Band gap
- SnI2: 2.4 eV
- Zn(IO3)2: 3.9 eV
- Cs2TiI6: 1.02 eV
- Cs5Cu3Cl6I2: 3.74 eV
- Cd2P3I: 1.74 eV
- CsNiI3: 1.47 eV